Measurements on C9H11ClFNPd (P-1, 110 K) yield a unit cell of 10.2 Å³ per atom.
Measurements on H9C2N5Cl2 (P21/c, 298 K) yield a unit cell of 10.0 Å³ per atom.
By experiment, one obtains for Mg2Cu (Fddd) a unit cell of a = 5.28 Å, b = 9.07 Å, c = 18.25 Å, 18.2 Å³ per atom.
Measurements on BaPr2CoS5 (I4/mcm) yield a unit cell of a = 7.85 Å, c = 13.58 Å, 23.2 Å³ per atom.
Measurements on CuC16S6N2 (P-1) yield a unit cell of 17.6 Å³ per atom.
Measurements on Li4BH10N3 (I213, 293 K) yield a unit cell of a = 10.66 Å, 8.4 Å³ per atom.
Measurements on Li16Nb2N8O (R-3) yield a unit cell of a = 5.98 Å.
By experiment, one obtains for Ba2TbNbO6 (I4/m) a unit cell of a = 5.98 Å, c = 8.48 Å, 15.2 Å³ per atom.
Measurements on LiCa4B3N6 (Im-3m) yield a unit cell of a = 7.12 Å, 12.9 Å³ per atom.
By experiment, one obtains for AgPO3 (P21/c) a unit cell of 13.1 Å³ per atom.
By experiment, one obtains for EuLiSb (Pnma, 200 K) a unit cell of a = 7.92 Å, b = 4.78 Å, c = 8.37 Å.
By experiment, one obtains for HoCuZnAs2 (P-3m1) a unit cell of a = 4.09 Å, c = 6.67 Å.
Measurements on Rb2MnCl6 (Fm-3m) yield a unit cell of a = 9.84 Å, 26.4 Å³ per atom.
By experiment, one obtains for Ba2CoGe2O7 (P-421m, 300 K) a unit cell of a = 8.39 Å, c = 5.56 Å, 16.3 Å³ per atom.
Measurements on Ti2BRh6 (Fm-3m) yield a unit cell of a = 7.82 Å.
Measurements on Na3As (P63/mmc) yield a unit cell of a = 5.09 Å, c = 8.98 Å, 25.2 Å³ per atom.